Na2CuSbS3 ($E_g$ = 1.8 eV) is a semiconductor. Ba3NaN has a band gap of 0 eV. It is a metal. What is the band gap of NaNbO3? It is around 3.4 eV. NaTePO5 possesses a band gap of 3.83 eV.